Table 5. Band-gap energy of some solids
Material	$E_g$ (eV)
Li₂MgGeO₄	5.47
LiNb0.55Ta0.45O3	3.97